The gap of Li3N is around 2.2 eV.

Sr3.00N0.92O0.060Sb1.00 is characterized by a gap of 1.15 eV.